For BaS, E_g = 3.8 eV. Consider BiCuOS0.5Se0.5, which has an energy gap of around 0.89 eV.